| Material | Band gap (eV) |
|---|---|
| Ba5(BO3)3F | 5.3 |
| Ba3Lu4O9 | 5.64 |